Another example is Sr2InO3CuS, with a band gap of around 2.29 eV. With a band gap of 4.12 eV, SmInO3 is a wide-gap material. The valence and conduction bands of In2Ge2O7 are separated by 4.43 eV. CdAlInS4 possesses a band gap of 3.2 eV.